For Sn (white), the band gap is zero. $E_g$(stannous telluride (SnTe)) = 0.18 eV. How wide is the band gap in Ag2SnTe3? It's around 0.08 eV. V3Sn has a band gap of 0 eV. It is a metal. Ti0.99Sn0.01O2's band gap is 3.32 eV. For Tl2SnSe3, $E_g$ = 1.3 eV. CNTSe (Cu2NiSnSe4) has a band gap of 1.1 eV. The band gap is 2.4 eV in tin diiodide (SnI2), against 0.97 eV in Ba3SnSb2Se8. Another example is MgSrSnSe4, with a band gap of 1.8 eV.